For Na2HC3N3O3, the band gap is 5.06 eV. Manganese metavanadate (MnV2O6) has a band gap of 1.31 eV.